| Compound | Band gap (eV) |
|---|---|
| Ir | 0 |
| Y₂Ir₂O₇ | 0.4 |